CsH3(SeO3)2 exhibits a gap of around 4.77 eV. What is the gap of europium(II) oxide (EuO)? It is 1.12 eV. SrLa2Ti3O10 has a 3.14 eV gap. It takes 1.8 eV to lift an electron across the gap of silver(I) chromate (Ag2CrO4). The gap of Hg2Ta2O7 is approximately 1.8 eV. Take the gap of Ho4O4Se3 to be 1.34 eV.